C5H5NO (P41212, 298.15 K) was studied experimentally, and its formation enthalpy equals 44 kJ/mol.
MgSe (Fm-3m, powder) was studied experimentally, and its formation enthalpy equals -293 kJ/mol.
UTi2O6 (C2/m, for the composition U₀.₉₇Ti₂.₀₃O₆, at 298 K, by oxide melt solution calorimetry) was studied experimentally, and its formation enthalpy equals -2980 kJ/mol.
Gd2SO2 (P-3m1, powder) was studied experimentally, and its formation enthalpy equals -1740 kJ/mol.
HoClO (P4/nmm, powder) was studied experimentally, and its formation enthalpy equals -996 kJ/mol.
ZrH2 (I4/mmm, at 298 K, by solution calorimetry) was studied experimentally, and its formation enthalpy equals -166 kJ/mol.
KH3F4 (R-3c, 298.15 K) was studied experimentally, and its formation enthalpy equals -1580 kJ/mol.
LaZn5 (P6/mmm, give or take 0.039, at 298 K, by solution calorimetry in tin) was studied experimentally, and its formation enthalpy equals -188 kJ/mol.
ZrAl3 (I4/mmm) was studied experimentally, and its formation enthalpy equals -196 kJ/mol.
MoAlB (Cmcm, ceramic, layered orthorhombic MoAlB, 298 K) was studied experimentally, and its formation enthalpy equals -132 kJ/mol.
Na2ZrO3 (C2/c, powder, 298.15 K) was studied experimentally, and its formation enthalpy equals -1690 kJ/mol.
BiTe (P-3m1, 298 K) was studied experimentally, and its formation enthalpy equals -34 kJ/mol.
As measured, MgH2 (P42/mnm) is found to have a formation enthalpy of -76 kJ/mol.
As measured, Mn4Al11 (P-1) is found to have a formation enthalpy of -318 kJ/mol.
As measured, Na3WN3 (Cc) is found to have a formation enthalpy of -359 kJ/mol.
SiS2 (Ibam, 298 K) was studied experimentally, and its formation enthalpy equals -250 kJ/mol.
As measured, TlCuSe2 (I-42d, 298 K) is found to have a formation enthalpy of -98 kJ/mol.
FeS (P-62c, 298 K) was studied experimentally, and its formation enthalpy equals -100 kJ/mol.
As measured, Cl5W (C2/m, at 298 K) is found to have a formation enthalpy of -513 kJ/mol.
As measured, LaCoO3 (R-3c, powder, 298.15 K) is found to have a formation enthalpy of -1230 kJ/mol.
YClO (P4/nmm, powder, 298 K) was studied experimentally, and its formation enthalpy equals -1020 kJ/mol.
ThIr2 (Fd-3m) was studied experimentally, and its formation enthalpy equals -234 kJ/mol.
Zr2Co (I4/mcm, by direct synthesis calorimetry) was studied experimentally, and its formation enthalpy equals -79 kJ/mol.
Li17Sn4 (F-43m, powder) was studied experimentally, and its formation enthalpy equals -825 kJ/mol.